{"formula": "K2PtS2 (Immm)", "source": "lab-measured", "unit cell": "b = 7.08 Å"}
{"formula": "Mg0.95Fe0.05SiO3 (Pnma, orthorhombic perovskite)", "source": "lab-measured", "unit cell": "a = 4.785 Å, b = 4.93 Å, c = 6.902 Å"}
{"formula": "HfCo (Pm-3m)", "source": "lab-measured", "unit cell": "a = 3.164 Å, 15.84 Å³ per atom"}
{"formula": "RbOs2O6 (F-43m, beta-pyrochlore, non-centrosymmetric cubic, 300 K)", "source": "lab-measured", "unit cell": "a = 10.124 Å"}
{"formula": "YLuV2O8 (I41/amd)", "source": "lab-measured", "unit cell": "a = 7.066 Å, c = 6.259 Å"}
{"formula": "YNbO4 (C2/c)", "source": "lab-measured", "unit cell": "c = 5.07 Å"}
{"formula": "YbAu2 (I4/mmm)", "source": "lab-measured", "unit cell": "a = 3.633 Å, c = 8.883 Å, 19.54 Å³ per atom"}
{"formula": "CuH8C12I2N2O4 (P21/c, 293 K)", "source": "lab-measured", "unit cell": "13.71 Å³ per atom"}
{"formula": "Sc6IrTe2 (P-62m, polycrystal, 1.5 K)", "source": "lab-measured", "unit cell": "a = 7.669 Å, c = 3.844 Å"}
{"formula": "C2H2O3N4 (P21/c, 100 K)", "source": "lab-measured", "unit cell": "10.20 Å³ per atom"}
{"formula": "Ca4Si3H2O11 (Ama2, 296 K)", "source": "lab-measured", "unit cell": "a = 20.581 Å, b = 10.324 Å, c = 9.105 Å, 12.09 Å³ per atom"}
{"formula": "Y (P63/mmc)", "source": "lab-measured", "unit cell": "a = 3.651 Å, c = 5.747 Å, 33.18 Å³ per atom"}
{"formula": "(C4H9NH3)2PbI4 (Pbca, orthorhombic layered perovskite, Pcab setting)", "source": "lab-measured", "unit cell": "a = 8.739 Å, b = 8.882 Å, c = 27.772 Å"}
{"formula": "C12H6N2S3 (P-1, 150 K)", "source": "lab-measured", "unit cell": "12.46 Å³ per atom"}
{"formula": "MgB1.7C0.3 (P6/mmm)", "source": "lab-measured", "unit cell": "a = 3.037 Å, c = 3.518 Å"}
{"formula": "PH11C3NClO (P-1, 106 K)", "source": "lab-measured", "unit cell": "9.91 Å³ per atom"}